Values from experiment

Task: give the experimental result for Sn (I41/amd, tunnelling).
Answer: electron–phonon coupling constant 0.72

Task: give the experimental result for Bi2Rh3.5S2 (C2/m, monoclinic, McMillan).
Answer: electron–phonon coupling constant 0.54

Q: What electron–phonon coupling constant has been measured for CaSb2 (P21/m, monoclinic, McMillan)?
A: 0.46.

Task: give the experimental result for ScGa3 (Pm-3m, McMillan).
Answer: electron–phonon coupling constant 0.45

Task: give the experimental result for In0.7Sn0.3Te (Fm-3m, McMillan).
Answer: electron–phonon coupling constant 0.94

Q: What electron–phonon coupling constant has been measured for Sn0.5In0.5Te (Fm-3m, McMillan)?
A: 0.75.

Q: What electron–phonon coupling constant has been measured for LaNiSi (I41md, polycrystal, McMillan)?
A: 0.48.

Task: give the experimental result for La(As3Os)4 (Im-3, McMillan).
Answer: electron–phonon coupling constant 0.53

Task: give the experimental result for TaRh2B2 (P31, polycrystal, McMillan).
Answer: electron–phonon coupling constant 0.62

Task: give the experimental result for Nb5Se4 (I4/m, polycrystal, McMillan).
Answer: electron–phonon coupling constant 0.5

Q: What electron–phonon coupling constant has been measured for In (I4/mmm, McMillan)?
A: 0.69.

Task: give the experimental result for CaPtAs (I41md, ceramic, tetragonal noncentrosymmetric CaPtAs type, McMillan).
Answer: electron–phonon coupling constant 0.5

Q: What electron–phonon coupling constant has been measured for Re0.77Mo0.23 (I-43m, McMillan)?
A: 0.76.